Table 2. Band gap of some solids
Material	E_g (eV)
Cs4PbCl6	4.37
Li2PbSiS4	2.51
PbIn6Te10	1.08
Pb5Ge3O11	3.2
Au2Pb	0
CsPbBr1.5Cl1.5	2.72
Pb2P2S6	2.57
Pb2Rh	0
Pb0.97Sn0.03Se	0.24
CuLaPbS3	1.5